Os2Zr is a metal, with no band gap. B2OsSc is a metallic conductor, and has no band gap. IrOs3 is a metallic conductor, and has no band gap. LiNb0.3Ta0.7O3's band gap is about 4.09 eV.